K3ScV2O8 (P-3m1, 293 K) | measured | unit cell a = 5.764 Å, c = 7.475 Å
CsNiF3 (P63/mmc) | measured | unit cell a = 6.236 Å, c = 5.225 Å, 17.60 Å³ per atom
AgH6C6O4Cl (Cmcm, 18 K) | measured | unit cell a = 7.913 Å, b = 7.837 Å, c = 11.798 Å, 10.16 Å³ per atom
ThCr2Ge2 (I4/mmm, powder) | measured | unit cell a = 4.11 Å, c = 10.83 Å
CuInTe2 (I-42d) | measured | unit cell a = 6.16 Å, c = 12.34 Å
FeP4O11 (P-1, 293 K) | measured | unit cell 12.67 Å³ per atom
C3H3N3S3 (P-1, 173 K) | measured | unit cell a = 6.969 Å, b = 8.807 Å, c = 11.356 Å
C17H16O4 (P1, 273 K) | measured | unit cell 9.29 Å³ per atom
Ag2SO3 (P21/c) | measured | unit cell a = 4.651 Å, b = 7.891 Å, c = 11.173 Å
MgCo (Fd-3m) | measured | unit cell a = 11.434 Å
Gd3GaO6 (Cmc21, 293 K) | measured | unit cell a = 8.993 Å, b = 11.281 Å, c = 5.481 Å, 13.90 Å³ per atom
C9H10N4O (P-1, 293 K) | measured | unit cell a = 6.904 Å, b = 8.431 Å, c = 9.555 Å
Cs2IrCl6 (Fm-3m) | measured | unit cell a = 10.212 Å
ScAs (Fm-3m, powder, rock salt (NaCl-type), 300 K) | measured | unit cell a = 5.464 Å
AlBPbO4 (Pbcn) | measured | unit cell a = 7.042 Å, b = 9.899 Å, c = 9.428 Å, 11.74 Å³ per atom
KMnAg3(CN)6 (P312, 100 K) | measured | unit cell a = 6.821 Å, c = 8.235 Å
Al (Fm-3m) | measured | unit cell a = 4.046 Å, 16.56 Å³ per atom
Sr2CaWO6 (P21/c, 293 K) | measured | unit cell 13.84 Å³ per atom
NiAs2 (Pa-3) | measured | unit cell a = 5.77 Å, 16.01 Å³ per atom
Ag9Bi2O6 (Cmcm) | measured | unit cell a = 10.63 Å, b = 14.229 Å, c = 23.91 Å, 26.59 Å³ per atom
H5C4N3Cl2 (P-1, 123 K) | measured | unit cell 12.22 Å³ per atom
BH4C6O2F3 (P-1, 100 K) | measured | unit cell 10.63 Å³ per atom
Cs2PtI6 (Fm-3m) | measured | unit cell a = 11.158 Å, 38.59 Å³ per atom
Na3CoN6O12 (R-3, 10 K) | measured | unit cell a = 7.772 Å, c = 14.763 Å, 11.70 Å³ per atom